## CdS (F-43m): Slope of the cubic lattice constant with S fraction x in Te-rich zincblende CdSxTe1-x (x = 0 to about 0.2, starting from 6.477 A at CdTe); negative means the lattice shrinks as S replaces Te, so it expands as Te replaces S
Lab-measured results
value: -0.657 A per unit S fraction